Values from experiment

UH3C5N2O5 (Pca21, 293 K) | measured | unit cell a = 13.546 Å, b = 6.602 Å, c = 8.342 Å, 11.66 Å³ per atom
TlF3 (Pnma) | measured | unit cell a = 5.825 Å, b = 7.024 Å, c = 4.851 Å, 12.40 Å³ per atom
BaC2O4N8H6 (C2/c, 298 K) | measured | unit cell 10.38 Å³ per atom
C8H5ClN4 (P-1, 187 K) | measured | unit cell 11.48 Å³ per atom
YPO4 (I41/amd) | measured | unit cell a = 6.882 Å, c = 6.018 Å, 11.87 Å³ per atom
YPd3 (Pm-3m) | measured | unit cell a = 4.068 Å, 16.83 Å³ per atom
Pb0.944Cd0.056Te (Fm-3m, rock salt solid solution, 300 K) | measured | unit cell a = 6.437 Å
C10H9NO4 (P-1, 293 K) | measured | unit cell 9.65 Å³ per atom
ScGe (Cmcm, powder) | measured | unit cell a = 4.007 Å, b = 10.06 Å, c = 3.762 Å
MgAl2S4 (Pnma) | measured | unit cell a = 12.511 Å, b = 7.22 Å, c = 5.921 Å, 19.10 Å³ per atom
CdS0.42Se0.58 (F-43m, nanostructure) | measured | unit cell a = 5.96 Å
UMoC2 (Pnma, powder, 295 K) | measured | unit cell a = 5.612 Å, b = 3.241 Å, c = 10.956 Å
VPt9 (Fm-3m) | measured | unit cell a = 3.9 Å
CrAs0.45Sb0.55 (P63/mmc) | measured | unit cell a = 3.802 Å, c = 5.736 Å
RbMnSb (P4/nmm, powder, 9.9 K) | measured | unit cell a = 4.717 Å
CdNb2O6 (Pbcn, powder) | measured | unit cell b = 5.848 Å
Gd6C3Cl5 (C2/m) | measured | unit cell 22.19 Å³ per atom
C14H10CuN2O8 (P-1, 180 K) | measured | unit cell 9.38 Å³ per atom
Pr(P3Os)4 (Im-3) | measured | unit cell a = 8.071 Å
ThGeO4 (I41/a, powder) | measured | unit cell a = 5.138 Å, c = 11.537 Å
ZrAs2 (Pnma, orthorhombic PbCl2-type, Pnma setting) | measured | unit cell a = 6.801 Å, b = 3.688 Å, c = 9.033 Å
AuCN (P6mm, powder, 10 K) | measured | unit cell a = 3.343 Å
LaZnPO (P4/nmm, powder) | measured | unit cell a = 4.04 Å, c = 8.908 Å
TlSb (Pm-3m) | measured | unit cell a = 3.86 Å, 28.76 Å³ per atom